Sr4V2(Se2O7)3
Energy gap: 2.66 eV

Cu2GeS1.8Se1.2
Energy gap: 1.43 eV

Sr3Ge2O4Se3
Energy gap: 2.96 eV

RhSe3
Energy gap: 0.7 eV

Pd2Se
Energy gap: 0 eV

Tl2SnHgSe4
Energy gap: 1.26 eV

ReSeS
Energy gap: 1.39 eV

Sr0.25Pb1.75GeSe4
Energy gap: 1.45 eV

SnS1.62Se0.38
Energy gap: 1.79 eV

Sr2GeSe4
Energy gap: 2.0 eV